Table 3. Band gap of some solids
Material	E_g (eV)
Pb10Ag3Sb11S28	1.39
PbTe0.5Se0.35S0.15	0.33